Some typical values of the band gap are 3.33 eV for AgLaSiS4 (P21/c), 2.28 eV for LaS0.254Se0.746F, 3.27 eV for CdHgC4(SN)4, 3.02 eV for LiLa3GeS7, 1.92 eV for SnS1.74Se0.26, 2.28 eV for CsBiGeS4, 2.24 eV for Mn0.5Cd0.5S, 2.5 eV for MgYb2S4, 0.16 eV for BaFe2S3 and 1.6 eV for Ag5SbS4.